ZnEuGeS4 is known to have a band gap of 2.26 eV. Take the band gap of Eu4O4Se3 to be 1.26 eV. It takes approximately 2.0 eV to lift an electron across the band gap of LiEuPSe4. Europium is a metal, with no band gap.